Forbidden gap
- CNTSe: 1.1 eV
- Cu1.96Zn0.99Ge0.28Si0.74Se4: 1.86 eV